MgEr2S4
Bandgap: 2.38 eV

erbium manganite (ErMnO3)
Bandgap: 1.6 eV

Eu(ZnAs)2
Bandgap: 1.12 eV

europous oxide (EuO)
Bandgap: 1.12 eV

EuAuIn
Bandgap: 0 eV

europium(II,III) sulfide
Bandgap: 1.7 eV